For Ho3GaS6, Eg = 3.03 eV.

It takes 1.34 eV to lift an electron across the band gap of Ho4O4Se3.

Ho(FeGe)2 is a metal, with no band gap.

Holmium nickel borocarbide is metallic, so its band gap is 0 eV.

The valence and conduction bands of Lu0.5Ho0.5VO4 are separated by 3.68 eV.

For holmium (Ho), the band gap is zero.

Hg3TaF6 is a metallic conductor, and has no band gap.

Take the band gap of HgEuSnS4 to be around 2.14 eV.

Quicksilver has no band gap: it is a metal.

How wide is the band gap in Hg(CNO)2? It's around 4.4 eV.